Eg(Cs2SnI3Br3) = 1.43 eV.

Cs2PbI2Cl2 is a wide-gap material. Its band gap is approximately 3.04 eV.

Eg(lanthanum iodide) = 3.3 eV.

TeI (α) possesses a band gap of around 1.32 eV.